PbFe12O19 is characterized by a gap of about 2.3 eV. LaFe0.5Mo0.5O3 is known to have a gap of 2.03 eV. Co2FeGa has no gap: it is a metal. The gap in Sr3Fe2Cl2O5 amounts to 2.2 eV.